LaPt3P
Band gap: 0 eV

Na3In2P3
Band gap: 1.27 eV

CaPt3P
Band gap: 0 eV

NaSnP
Band gap: 0.95 eV

NH4H2PO4
Band gap: 6.8 eV

LiEuPSe4
Band gap: 2.0 eV